KCu3S2
Band gap: 1.46 eV

KIO3
Band gap: 4.02 eV

KBiFe2O5
Band gap: 1.6 eV

K0.3MoO3
Band gap: 0.15 eV

K4Ce2Ta10O30
Band gap: 2.3 eV

K2PtI6
Band gap: 1.36 eV